K₃Sm(AsS₄)₂ is a semiconductor with an energy gap of around 2.2 eV. Samarium (Sm) is a metal, with no energy gap. Al₄SiC₄ (E_g = 2.5 eV) is a semiconductor. The energy gap of CePtSi is 0 eV, as it is metallic. BaGa₂SiSe₆'s energy gap is 2.88 eV. Consider ReSi1.75, which has an energy gap of approximately 0.15 eV.